TiOBr
Band gap: 1.65 eV

CsPbBr1.2Cl1.8
Band gap: 2.65 eV

Pb7S2Br10
Band gap: 2.0 eV

Cs3Bi2Br4.48Cl4.52
Band gap: 2.78 eV

K2PdBr4
Band gap: 1.82 eV

BiSeBr
Band gap: 1.5 eV